Measured properties

- Ge4Bi2Te7 (R3m, powder, 298 K): formation enthalpy (measured) -320 kJ/mol
- ZrB2 (P6/mmm, 298 K): formation enthalpy (measured) -279 kJ/mol
- WC (P-6m2, at 298 K, by combustion calorimetry): formation enthalpy (measured) -40 kJ/mol
- Hf5Ga3 (P63/mcm, 298 K): formation enthalpy (measured) -363 kJ/mol
- CoZr2 (I4/mcm, 298 K): formation enthalpy (measured) -79 kJ/mol
- BaH4(ClO)2 (P21/c): formation enthalpy (measured) -1460 kJ/mol
- V2AlC (P63/mmc, give or take 0.037, at 298 K, from a reaction's equilibrium temperature): formation enthalpy (measured) -188 kJ/mol